Band gap
- Cu0.59Ga0.575Ge0.42S2: 2.41 eV
- Cu₂WO₄: 1.97 eV